Values from experiment

In the laboratory, MoSe2 (P63/mmc, monolayer, 80 K) shows a hole mass of 0.6 m_e.